For NaTePO5, the band gap is 3.83 eV. SrTi(PO4)2 has a band gap of about 3.6 eV.